BaRh₂
Band gap: 0 eV

Ba₂ThS₆
Band gap: 2.46 eV

barium metatantalate
Band gap: 4.1 eV

BaGe₇P₁₂
Band gap: 1.6 eV

Ba₈Sn₄S₁₅
Band gap: 2.31 eV

Ba₃SiSe₅
Band gap: 2.58 eV